| Material | $E_g$ (eV) |
|---|---|
| GaAs0.6P0.4 | 1.91 |
| AgAl0.2Ga0.8O2 | 2.31 |